It takes 0.06 eV to lift an electron across the band gap of La3Ir3O11. CsB3O5 is an insulator with a band gap of 7.42 eV. It takes 1.6 eV to lift an electron across the band gap of LaRhO3. With a band gap of 4.43 eV, In2Ge2O7 is a wide-gap material. The conduction band of CeV2BiO8 lies 1.69 eV above its valence band. It takes 3.65 eV to lift an electron across the band gap of Pb4(BO3)2SO4. Take the band gap of UO2 to be 2.1 eV. Bi2ClIO2 is a semiconductor whose band gap is 1.86 eV. Ba3Y4O9 possesses a band gap of 5.59 eV. The valence and conduction bands of Bi12TiO20 are separated by 3.1 eV.